Table 2. Band-gap energy of some solids
Material	E_g (eV)
C4H10N2O4	5.1
La3TaO7	4.6
CeO2	3.2
Sr2ZnMoO6	2.7
Bi12SiO20	3.25
Ag5Pb2O6	0